Table 6. Band gap of some solids
Material	E_g (eV)
CsEuAsS3	2.0
OsAs2	0.9
LaPd2As2	0
CaKFe4As4	0
In0.91Ga0.09As	0.47
RbEr2AsS7	2.42
Ca2CdAs2	1.0
As0.7P0.3	0.28
AsPd5	0
AsI3	2.08